VBe₁₂
Band gap: 0 eV

GaV
Band gap: 0 eV

Lu0.5Ho0.5VO4
Band gap: 3.68 eV

Li₃VO₄
Band gap: 3.87 eV